The accepted value for the bandgap of ScCuS₂ is 2.05 eV.

With a bandgap of 1.75 eV, Cu₃N is a semiconductor.

Consider CuInTe₂, which has a bandgap of 0.95 eV.

How wide is the bandgap in Rb₂CuCl₂Br₂? It's 1.88 eV.

Cs(SbS₂)₂ has a 2.05 eV bandgap.

How wide is the bandgap in Cs3Sb0.48Bi1.52Cl9? It's 2.88 eV.

With a bandgap of 2.64 eV, Cs₂NaVCl₆ is a semiconductor.

How wide is the bandgap in CsGeI₃? It's about 1.6 eV.

CsCdCl₃ possesses a bandgap of about 4.75 eV.

The bandgap of CsSnCl0.3Br2.7 is 1.87 eV.